CrPS4 (C2) is a semiconductor whose band gap is about 2.0 eV.

Consider Ag3SbS3, which has a band gap of around 1.8 eV.

Nd2SO2 is known to have a band gap of 4.28 eV.

La4InSbS9 (E_g = 2.07 eV) is a semiconductor.